Table 2. Band gap of some solids
Material	E_g (eV)
InTlSnS₄	1.8
LaTl₃	0
thallium tetrathiophosphate	2.2
thallium antimony sulfide	1.56
thallium(I) chloride	3.2
thallium arsenic selenide	1.3
thallium bismuth sulfide (TlBiS₂)	0.4
elemental thallium (Tl)	0
TlBiP₂Se₆	1.23
CdTl₂SnSe₄	1.39